Strontium magnesium tungstate exhibits a band gap of about 3.6 eV.

How wide is the band gap in Na0.5Bi2.5Nb2O9? It's 3.46 eV.

Another example is PbHg₃Ti₄O₁₂, with a band gap of around 2.12 eV.

Ge(SeO₃)₂ exhibits a band gap of about 5.27 eV.

How wide is the band gap in samarium orthoferrite? It's 2.06 eV.

The band gap of Sr3.00N0.92O0.060Sb1.00 is around 1.15 eV.